CaCd2P2 is known to have a band gap of around 1.58 eV.

The accepted value for the band gap of cadmium silicon phosphide (CdSiP2) is 2.2 eV.

The accepted value for the band gap of Cd4SiSe6 is 1.95 eV.

Cadmium(II) chloride is known to have a band gap of around 6.4 eV.

E_g(Cd0.9Zn0.1Te) = 1.57 eV.

E_g(cadmium phosphorus triselenide) = 2.28 eV.